Experimental results

SrTiO3 (I4/mcm, perovskite, optical absorption, 3 K) by measurement -> band gap 3.26 eV
Ba2Hf0.96Zr1.04S6 (Pnma, diffuse reflectance) by measurement -> band gap 1.92 eV
NiMnO3 (R-3, nanostructure, rhombohedral, UV-visible absorption) by measurement -> band gap 2.2 eV
Sn0.99In0.01Se2 (P-3m1, 18-layer polytype, diffuse reflectance) by measurement -> band gap 1.0 eV
Ti0.995Cu0.005O2 (I41/amd, diffuse reflectance) by measurement -> band gap 3.17 eV
LaCuTeO (P4/nmm, optical absorption edge, 293 K) by measurement -> band gap 2.31 eV
BaBiTe3 (P212121, ceramic, orthorhombic BaBiSe3 type, diffuse reflectance) by measurement -> band gap 0.26 eV
KSrPS4 (Pnma, powder, orthorhombic, TlEuPS4 type, UV-vis diffuse reflectance, 300 K) by measurement -> band gap 3.84 eV
CuInSe2 (I-42d, powder, diffuse reflectance) by measurement -> band gap 0.92 eV
Sr5Ta4O15 (P-3m1, powder) by measurement -> band gap 4.75 eV
ZnO (P63mc, film, optical transmission, 300 K) by measurement -> band gap 3.35 eV
La2MoO6 (I-42m, powder, absorption edge from reflection spectrum) by measurement -> band gap 3.65 eV
Al0.51Ga0.49N (P63mc, photoluminescence peak) by measurement -> band gap 4.45 eV
InSb2S4Cl (C2/m, UV-vis diffuse reflectance) by measurement -> band gap 1.8 eV
Bi3ClO4 (C2/c, powder, optical absorption edge) by measurement -> band gap 3.16 eV
WSe2 (P63/mmc, monolayer, 1H monolayer, scanning tunnelling spectroscopy, 4 K) by measurement -> band gap 1.94 eV